Reported measurements

CdGeP2 (I-42d) by measurement -> Debye temperature 340 K
Au0.65Pt0.35Te2 (P-3m1, trigonal CdI2-type, calorimetric) by measurement -> Debye temperature 187 K
ThGa4Co (Cmcm, calorimetric) by measurement -> Debye temperature 288 K
Mo5Si1.5P1.5 (I4/mcm, tetragonal W5Si3 type, calorimetric) by measurement -> Debye temperature 314 K
Ni0.85V2Se4 (C2/m, monoclinic Cr3S4 type (defect NiAs), calorimetric) by measurement -> Debye temperature 253 K
LaTe3 (Cmcm, from the low-temperature heat capacity, on a single crystal) by measurement -> Debye temperature 180 K
Ti (P63/mmc, polycrystal, elastic) by measurement -> Debye temperature 403 K
Re2Zr (P63/mmc, ceramic, hexagonal MgZn2-type C14 Laves phase, calorimetric) by measurement -> Debye temperature 297 K
GaN0.99O0.01 (P63mc, doped, wurtzite, elastic, 293 K) by measurement -> Debye temperature 625 K
Ba3ZnTa2O9 (P-3m1, polycrystal, calorimetric) by measurement -> Debye temperature 339 K
SnGa6Te10 (P3121, polycrystal, 97% dense, elastic) by measurement -> Debye temperature 171 K
BaPtSi3 (I4mm, polycrystal, calorimetric) by measurement -> Debye temperature 370 K
CaZn2Sb2 (P-3m1, trigonal CaAl2Si2 type, calorimetric) by measurement -> Debye temperature 234 K
Cd3As2 (I41/acd, elastic) by measurement -> Debye temperature 187 K
YNi3Al9 (R32, ordered ErNi3Al9 type, rhombohedral, calorimetric) by measurement -> Debye temperature 566 K
La11Pd4In9 (Cmmm, polycrystal, calorimetric) by measurement -> Debye temperature 221 K
GeBi4Te7 (P-3m1, polycrystal, calorimetric) by measurement -> Debye temperature 136 K
CaMn2As2 (P-3m1, trigonal CaAl2Si2-type, calorimetric) by measurement -> Debye temperature 297 K
Fe0.654Ni0.346 (Fm-3m, elastic) by measurement -> Debye temperature 405 K
Re (P63/mmc, calorimetric) by measurement -> Debye temperature 415 K
NbV (Im-3m, calorimetric) by measurement -> Debye temperature 298 K
Fe0.108Ni0.892 (Fm-3m, elastic) by measurement -> Debye temperature 468 K
TiSe2 (P-3m1, ceramic, hexagonal layered, charge density wave state, calorimetric) by measurement -> Debye temperature 209 K
Ti0.3217Hf0.3217Ta0.3217Nb0.035 (Im-3m, calorimetric) by measurement -> Debye temperature 181 K